V2PO5 and Bi12SnO20 have band gaps of 0.48 and 2.86 eV, respectively.

Another example is Ba5Nb4O15, with a band gap of 3.8 eV.

BiOBr0.875I0.125 is known to have a band gap of around 2.0 eV.